Laboratory data

FeCu2GeSe4 (I-42m, by magnetic susceptibility, on a polycrystal) was studied experimentally, and its Néel temperature equals 20 K.
LiMnAs (P4/nmm, by neutron diffraction, on a powder) was studied experimentally, and its Néel temperature equals 373.8 K.